Strontium plumbate (SrPbO3)'s energy gap is around 1.76 eV. It takes 3.76 eV to lift an electron across the energy gap of SrSn(PO4)2. Sr2NiTeO6 possesses an energy gap of approximately 3.71 eV. Sr4Ta2O9's energy gap is 4.81 eV. How wide is the energy gap in Li2SrTa2O7? It's around 3.9 eV. SrCdSnSe4's energy gap is around 1.54 eV.